Table 3. Band-gap energy of some solids
Material	$E_g$ (eV)
KPb₂Cl₅	4.79
Pb₂Ti₄O₉F₂	3.0
Pb0.91Ge0.09Se	0.28
TlPbI₃	2.3
CuPbAsS₃	1.33
PbBi0.4Sb1.6Te4	0.16
InPd	0
PdH	0
Ta₂PdSe₆	0
Ca₃Pd₄Bi₈	0